CuTaO3 possesses a band gap of 2.23 eV.

TaBe12 is a metallic conductor, and has no band gap.

Consider Nb0.78Ta0.22CuO3, which has a band gap of 1.97 eV.

For Sr2YTaO6, the band gap is 4.7 eV.

$E_g$(K3Ta2S11) = 2.21 eV.

The conduction band of CsTaN2 lies 2.2 eV above its valence band.